The band gap in BaF₂ amounts to about 10.59 eV. The band gap in K₂Pb₃C₃O₉F₂ amounts to 4.32 eV. The band gap in LaFS0.51Se0.49 amounts to 2.35 eV. Consider BaSF, which has a band gap of 2.7 eV. C₁₆H₂₂Cl₆F₂N₂Sn is known to have a band gap of around 4.24 eV. CsF exhibits a band gap of 9.9 eV. SmSF exhibits a band gap of approximately 2.53 eV. Nb₃O₇F's band gap is 3.39 eV. It takes about 10.86 eV to lift an electron across the band gap of KCaF₃. What is the band gap of NaF? It is 11.5 eV.